Laboratory data

[lab-measured] PrMnSi2 (Cmcm, below 35 K, by neutron diffraction, for Pr): ordered moment = 2 μB
[lab-measured] NiCr2O4 (Fddd, powder, for Ni, 2 K): ordered moment = 1.8 μB
[lab-measured] YbNiSn (Pnma, at 2.5 K, by neutron diffraction, on a single crystal, for Yb): ordered moment = 0.78 μB
[lab-measured] Fe3PO4O3 (R3m, at 4.5 K, by neutron diffraction, on a powder, for Fe): ordered moment = 4.1 μB
[lab-measured] Cu0.98Mn0.96As (Pnma, orthorhombic, for Mn, 6 K): ordered moment = 4.3 μB
[lab-measured] TlCu1.84Fe0.16Se2 (I4/mmm, ThCr2Si2-type body-centred tetragonal, for Fe): ordered moment = 1.5 μB
[lab-measured] KCuF3 (I4/mcm, for Cu): ordered moment = 0.49 μB
[lab-measured] Nb3CoS6 (P6322, for Co): ordered moment = 2 μB
[lab-measured] Li3Ni2SbO6 (C2/m, at a low temperature, by neutron diffraction, on a powder, for Ni): ordered moment = 1.6 μB
[lab-measured] HgCr2Se4 (Fd-3m, for Cr, 2 K): ordered moment = 3 μB
[lab-measured] LuFe2 (Fd-3m, polycrystal, for Fe, 4.2 K): ordered moment = 1.7 μB
[lab-measured] NdFeAsO (Cmme, powder, orthorhombic 1111-type (ZrCuSiAs-derived), for Fe, 1.65 K): ordered moment = 0.5 μB
[lab-measured] HoVO3 (Pnma, for V, 6 K): ordered moment = 1.4 μB
[lab-measured] AgF2 (Pbca, for Ag): ordered moment = 0.7 μB
[lab-measured] CsMnF4 (P4/n, powder, for Mn, 2.2 K): ordered moment = 4 μB
[lab-measured] MnPtSn (F-43m, powder, cubic half-Heusler, for Mn, 2 K): ordered moment = 3.5 μB